| Compound | Gap (eV) |
|---|---|
| BaCu2Ge0.3Sn0.7Se4 | 1.57 |
| Zn0.97Cd0.03Se | 2.66 |